EuCu₂SiS₄ is characterized by a bandgap of 2.36 eV.

InCuSnS₄ is known to have a bandgap of around 1.52 eV.